| Material | $E_g$ (eV) |
|---|---|
| Ga₄Pb₄GeS₁₂ | 2.35 |
| Dy₃GaS₆ | 2.8 |
| Ga2Se1.2Te1.8 | 1.3 |
| Cu1.10Ga1.09Ge0.91S4 | 2.49 |
| LaMg₆Ga₆S₁₆ | 3.0 |
| Ga1.4In0.6O3 | 3.98 |